GdBi2ClO4
Forbidden gap: 2.34 eV

Mg3Sb1.2Bi0.8
Forbidden gap: 0.24 eV